Laboratory data

formula	value (measured) [1e-22 cm4/dyne2]
RbI (Fm-3m): Magnitude of the pressure derivative of the isothermal volume compressibility of rock-salt RbI at 1 bar, where the compressibility is 9.58e-12 cm2/dyne (printed without sign; the compressibility falls as pressure rises)	4.1